Reported measurements

[experimental] DyCl3 (C2/m, powder): formation enthalpy = -996.5 kJ/mol
[experimental] In0.8Pb0.2 (I4/mmm, 315 K): formation enthalpy = 0.7949 kJ/mol
[experimental] Tb2O3 (Ia-3, powder, 298.15 K): formation enthalpy = -1865 kJ/mol
[experimental] KNH2 (P21/m, 298 K): formation enthalpy = -129 kJ/mol
[experimental] LaNi4.5Al0.5 (P6/mmm, 298.15 K): formation enthalpy = -191.8 kJ/mol
[experimental] CoSb (P63/mmc, powder, 298 K): formation enthalpy = -39.19 kJ/mol
[experimental] Hg2Br2 (I4/mmm): formation enthalpy = -206.9 kJ/mol
[experimental] CaNb2O6 (Pbcn, powder, 298.15 K): formation enthalpy = -2664 kJ/mol
[experimental] YAs (Fm-3m, 298 K): formation enthalpy = -324 kJ/mol
[experimental] Hg4Pt (Im-3m): formation enthalpy = -82 kJ/mol
[experimental] Pd0.95In0.05 (Fm-3m, 320 K): formation enthalpy = -11.05 kJ/mol
[experimental] GdClO (P4/nmm, powder, 298 K): formation enthalpy = -994.6 kJ/mol